The accepted value for the bandgap of PbBi2Te4 is 0.2 eV. E_g(Pb0.8Sn0.2S) = 1.22 eV. The bandgap of Na2MgPb is 0 eV, as it is metallic. The accepted value for the bandgap of PbGeS3 is 2.57 eV. Rb4Pb(PSe4)2 exhibits a bandgap of 2.22 eV. The bandgap in Cs4PbI6 amounts to approximately 3.38 eV. KPbBiSe3 is characterized by a bandgap of 0.58 eV. CsPbBr1.5Cl1.5 is known to have a bandgap of 2.72 eV. PbFe2Te4 is known to have a bandgap of 0.55 eV. The bandgap in Pb3Se2Br2 amounts to 1.48 eV.